The bandgap of SnP₂S₆ (2.3 eV) is narrower than that of CsInSnS₄ (2.92 eV).

For dicalcium stannide, the bandgap is 0.9 eV.

The bandgap of Mn₃Sn is 0 eV, as it is metallic.

Tin selenide is a semiconductor whose bandgap is about 0.9 eV.

Sr0.98Ba0.02SnO3 has a bandgap of 3.97 eV.

The bandgap of In₄SnSe₄ is 1.6 eV.

Take the bandgap of calcium orthostannate (Ca₂SnO₄) to be 5.05 eV.

It takes 2.36 eV to lift an electron across the bandgap of K₂Sn₂S₅.

Eg(RbSn₂Br₅) = 3.08 eV.